Energy gap
- benzene: 8.0 eV
- CsPbCO₃F: 4.15 eV
- CeMo₂Si₂C: 0 eV
- zinc cyanamide: 4.32 eV
- Nb₂CS₂: 0 eV
- C₅H₆ClN₃O₂: 2.87 eV